| Material | Forbidden gap (eV) |
|---|---|
| Cu2S (chalcocite) | 1.2 |
| CsAgTeS3 | 2.4 |
| SrScCuS3 | 2.24 |
| Li2SrGeS4 | 3.75 |
| NaSnAsS4 | 2.17 |
| CuSbPbS1.5Se1.5 | 1.06 |
| PbTe0.55Se0.35S0.1 | 0.32 |
| Nd4(GeS4)3 | 2.62 |
| SrFBiS2 | 1.07 |
| Nb21S8 | 0 |